Tantalum phosphide is a metallic conductor, and has no band gap.

CeORuP is metallic, so its band gap is 0 eV.

Zirconium ruthenium phosphide (ZrRuP) has no band gap: it is a metal.

Cadmium phosphide (Cd3P2) is a semiconductor with a band gap of 0.55 eV.

Cd2P3I has a band gap of 1.74 eV.

Scandium(III) phosphate (ScPO4) is an insulator whose band gap is 7.2 eV.